La2MoO6
Band-gap energy: 3.65 eV

LaZrO2N
Band-gap energy: 2.8 eV

Zr2.86N3.52O0.48
Band-gap energy: 1.75 eV

ZnGeGaN3
Band-gap energy: 3.03 eV

cuprous azide
Band-gap energy: 4.17 eV

niobium subnitride
Band-gap energy: 0 eV